Table 9. Band gap of some solids
Material	Eg (eV)
Ba2ZnS3	3.18
MgDy2S4	2.38